Band gap
- Li3CaMnN3: 1.19 eV
- Cs2MnP2Se6: 2.19 eV
- MnCN2: 3.4 eV
- UMn2: 0 eV
- Na2MnGe2Se6: 1.93 eV
- Mn5SiB2: 0 eV